| Compound | Eg (eV) |
|---|---|
| K2HC3N3O3 | 4.94 |
| C4H8N2O3 | 4.95 |
| GaHf2 | 0 |
| Hf3SeS5 | 1.73 |